Li0.062Ni0.938O possesses an energy gap of approximately 3.89 eV. YbFeO3's energy gap is about 2.1 eV.